NaHfCuS3
Band gap: 1.5 eV

Cu0.7Zn0.3
Band gap: 0 eV

KMnCuTe2
Band gap: 0.95 eV

Sr3Sc2Cu2S2O5
Band gap: 3.14 eV